Measured properties

By experiment, one obtains for Cs2Hg3S4 (Ibam, 293 K) a unit cell of a = 6.28 Å, b = 11.6 Å, c = 14.43 Å, 29.2 Å³ per atom.

Measurements on InGa5As6 (F-43m) yield a unit cell of a = 5.72 Å.

By experiment, one obtains for Na2ZrSe3 (C2/m) a unit cell of a = 6.95 Å, b = 12.01 Å, c = 7.26 Å.

By experiment, one obtains for ZrAlCo2 (Fm-3m) a unit cell of a = 6.08 Å.

By experiment, one obtains for CoS2 (Pa-3) a unit cell of a = 5.54 Å.

Measurements on K7TaAs4 (Pmn21) yield a unit cell of a = 10.17 Å, b = 9.15 Å, c = 8.3 Å.

By experiment, one obtains for MoPt2 (Immm) a unit cell of a = 2.75 Å, b = 3.92 Å, c = 8.24 Å, 14.8 Å³ per atom.

Measurements on MnSb4Cl2O6 (P212121, 293 K) yield a unit cell of a = 5.47 Å, b = 5.55 Å, c = 31.09 Å, 18.1 Å³ per atom.

Measurements on C7INF4 (Pna21, 180 K) yield a unit cell of a = 15.25 Å, b = 8.52 Å, c = 6.18 Å, 15.4 Å³ per atom.

By experiment, one obtains for Y2Si2O7 (C2/m, 100 K) a unit cell of 12.9 Å³ per atom.

By experiment, one obtains for Li8Be5B6O18 (P-1, 293 K) a unit cell of 8.5 Å³ per atom.

Measurements on Ca2FeReO6 (P21/c, powder) yield a unit cell of a = 5.4 Å, b = 5.53 Å.

Measurements on C8H9N2O (P-1, 296 K) yield a unit cell of 9.1 Å³ per atom.

By experiment, one obtains for KV3Cu5O13 (P-1) a unit cell of 12.1 Å³ per atom.

By experiment, one obtains for Mg3Al2Si3O12 (Ia-3d, 30 K) a unit cell of a = 11.44 Å, 9.4 Å³ per atom.

By experiment, one obtains for V2O5 (Pmmn) a unit cell of a = 3.54 Å, b = 11.5 Å, c = 4.34 Å, 12.7 Å³ per atom.